LaTmS3 has a 1.6 eV band gap.

TlMo6Se8 has a band gap of 0 eV. It is a metal.

How wide is the band gap in Tl2Sn2S5? It's around 1.17 eV.

What is the band gap of TlSe? It is 0.74 eV.

The band gap of Tl2SnSe3 is about 1.3 eV.

What is the band gap of AgTlTe2? It is approximately 0.6 eV.

What is the band gap of PbTl2? It has none, as it is a metal.

Tl4SiS4 has a band gap of approximately 2.2 eV.

Tl2SnTe5 is a narrow-gap material with a band gap of 0.25 eV.

It takes 1.8 eV to lift an electron across the band gap of Tl3SbS3.